ZnGaTe2 is characterized by a gap of 1.2 eV.

Consider SnSe0.9Te0.1, which has a gap of about 0.76 eV.

For TiTe2, the gap is zero.

The accepted value for the gap of EuGa2Te4 is around 1.1 eV.

Another example is Ag2Mo3Te3O16, with a gap of approximately 2.85 eV.

For HfGeTe4, the gap is 0.6 eV.

Pr2TeO6 is a wide-gap material whose gap is approximately 3.7 eV.

What is the gap of Sc6OsTe2? It has none, as it is a metal.

How wide is the gap in SnTe(PbSe)4? It's 0.14 eV.

Cd0.95Be0.05Te is a semiconductor whose gap is 1.64 eV.